The band gap in Zr3N4 (I-43d) amounts to around 1.6 eV.

The band gap in C14H14N2O2 amounts to 2.5 eV.

It takes 2.8 eV to lift an electron across the band gap of trimagnesium dinitride (Mg3N2).

It takes about 2.61 eV to lift an electron across the band gap of C10H4N4S4.

Na2FeH4C5(N2O)3 exhibits a band gap of around 2.45 eV.

CaMg2AlN3 is a wide-gap material whose band gap is 3.54 eV.